AgI (wurtzite) exhibits a forbidden gap of approximately 3.0 eV.

Eg(VI3) = 0.7 eV.

With a forbidden gap of 1.29 eV, Cs2SnI5.28Br0.72 is a semiconductor.

RbIO3 possesses a forbidden gap of 4.0 eV.

It takes around 4.52 eV to lift an electron across the forbidden gap of Sc(IO3)3.

Cs3ZnI5 possesses a forbidden gap of 4.33 eV.